Reported measurements

- Cd (P63/mmc, film): Photoelectric threshold wavelength (longer means a lower work function) of the thinnest evaporated Cd films, too thin to be visible, ±25 angstrom. Thicker, visible films gave 3030 ± 30 angstrom, so no shift with thickness was seen. Thickness and crystal face were not determined: value (measured) 3025 angstrom